compound & method & value [cm-1/kbar] \\
\hline
SiO2 (P42/mnm, powder, 295 K): Initial pressure slope of the frequency of stishovite's lowest Eu infrared mode (470 cm-1 at 1 atm), from a quadratic fit up to 360 kbar; positive means it stiffens under compression & experiment & 0.25 \\
Si (Fd-3m, diamond, 295 K): zone-centre optical phonon, linear fit & experiment & 0.49 \\
Mg2SiO4 (Pnma, olivine, 291 K): Raman mode at 587 cm-1 & experiment & 0.28 \\
Si (Fd-3m): Linear hydrostatic-pressure coefficient dω/dP of the zone-centre optical (Raman, about 520 cm-1) phonon of bulk crystalline Si, from a straight-line fit between 0 and 62.5 kbar at room temperature; positive means the frequency rises under compression (±0.02) & experiment & 0.49 \\